Reported measurements

ErMn6Sn6 (P6/mmm, hexagonal, ferrimagnetic, for Er, 5 K) | experimental | ordered moment 7.998 μB